Table 2. Gap of some solids
Material	E_g (eV)
Li0.95Zn0.05Ge1.95Ga0.05N3	3.81
zinc tantalate (ZnTa2O6)	4.36
Zn0.1Cd0.9Te0.1S0.9	2.16
Na2ZnSnS4	3.1